YbNi4As2
Band gap: 0 eV

NaAsSe2
Band gap: 1.87 eV

SrNi2As2
Band gap: 0 eV

Ca5As2(NH)2
Band gap: 2.01 eV